Experimental results

compound	unit cell (measured)
ZrBr3 (P63/mcm)	a = 6.73 Å, c = 6.3 Å
Sr2B4Rh5 (Fmmm)	a = 5.54 Å, b = 10.01 Å, c = 11.62 Å, 14.6 Å³ per atom
MoBe12 (I4/mmm)	a = 7.27 Å, c = 4.23 Å
SrCuSn2 (Cmcm)	a = 4.57 Å, b = 19.55 Å, c = 4.52 Å, 25.2 Å³ per atom